Reported measurements

| compound | unit cell, lab-measured |
|---|---|
| MnGe (P213, B20 cubic, 10 K) | a = 4.769 Å |
| Rb2CuCl4 (Cmce, powder, 295 K) | b = 7.198 Å |
| CuI (P63mc) | a = 4.31 Å, c = 7.09 Å, 28.51 Å³ per atom |
| AlSbO4 (P42/mnm) | a = 4.53 Å, c = 2.973 Å |
| ZrSnTe (P4/nmm, 300 K) | a = 4.061 Å, c = 8.705 Å |
| SmAg2Ge2 (I4/mmm, 295 K) | a = 4.231 Å, c = 11.055 Å |
| KCrSe2 (R-3m, 100 K) | a = 3.801 Å, c = 22.056 Å |
| K2PtC4Br2N4 (P21/c) | 20.57 Å³ per atom |
| MnH8C3N2O6 (Pna21, 290 K) | a = 8.945 Å, b = 7.84 Å, c = 11.767 Å, 10.32 Å³ per atom |
| Mg2SiO4 (Pnma) | a = 10.201 Å, b = 5.984 Å, c = 4.755 Å, 10.37 Å³ per atom |
| LaNiIn (P-62m) | a = 7.591 Å, c = 4.05 Å |
| C2H11N11O9 (P212121, 295 K) | a = 6.42 Å, b = 13.408 Å, c = 14.584 Å |
| Li8Bi2PdO10 (C2/m) | 10.37 Å³ per atom |
| PdF2 (P42/mnm) | a = 4.931 Å, c = 3.367 Å, 13.64 Å³ per atom |
| Li2Cu0.925Fe0.05O2 (Immm) | a = 3.648 Å, b = 2.853 Å, c = 9.369 Å |
| CH(NH2)2Pb0.5Sn0.5I3 (P4/mbm, tetragonal perovskite (beta), 200 K) | a = 8.89 Å, c = 6.288 Å |
| H7C6NO (P212121, 293 K) | a = 6.105 Å, b = 6.252 Å, c = 14.547 Å, 9.25 Å³ per atom |
| Tm2NiAl4Ge2 (I4/mmm, polycrystal) | a = 4.1 Å |
| Ni3TeO6 (R3, powder, 295 K) | a = 5.106 Å, c = 13.762 Å |
| C9H5ClNO (P-1, 293 K) | 11.19 Å³ per atom |
| H6C2SN2 (P-1, 100 K) | 10.06 Å³ per atom |
| K2PtAs2 (Cmcm) | c = 6.096 Å |
| Dy4RhIn (F-43m) | a = 13.545 Å |
| Zn6H11C6N2Cl13 (C2, 120 K) | 17.30 Å³ per atom |